Measured properties

| composition | nanoindentation hardness [GPa], lab-measured |
|---|---|
| Ta0.79Ti0.21C (Fm-3m, load 0.006 N) | 33.4 |
| Li6PS5Cl (F-43m, polycrystal, 98% dense) | 1.62 |
| Ta0.89Ti0.11C (Fm-3m, load 0.006 N) | 32.7 |
| ReB2 (P63/mmc, (001) face) | 36.4 |
| Bi4Pb7Se13 (C2/m, polycrystal) | 2.88 |
| Cr2N (P-31m, film, 450 nm, load 0.0013 N) | 18.9 |